| Crystal | Band gap (eV) |
|---|---|
| SrGa2Te4 | 0.93 |
| CaTe | 4.1 |
| SmTe | 0.63 |
| CsZnErTe3 | 2.12 |
| Li2TeS3 | 1.95 |
| InTe | 0.22 |